Hg₃Te₂Cl₂ has a band gap of 2.63 eV. GeBi₄Te₇ is a narrow-gap material. Its band gap is approximately 0.21 eV.